Measured properties

GaSe (R3m): Frequency of the rigid-layer (interlayer shear) E'(2) phonon in ε-polytype GaSe with 0.01 mass% Te (about 0.01% of the Se replaced), against 0.584 THz undoped | lab-measured | value 0.586 THz